TlSbSe₂
Band gap: 0.82 eV

Fe0.17ZrSe2
Band gap: 0.43 eV

LaFS0.25Se0.75
Band gap: 2.28 eV

GeS0.79Se0.21
Band gap: 1.49 eV

Sr₃Ge₂O₄Se₃
Band gap: 2.96 eV

Rb₃AuP₂Se₈
Band gap: 2.22 eV

Ba3Sn0.87Bi2.13Se8
Band gap: 0.79 eV

TaAgSe₂O₇
Band gap: 3.55 eV

yttrium monoselenide (YSe)
Band gap: 0 eV

K(NiSe)₂
Band gap: 0 eV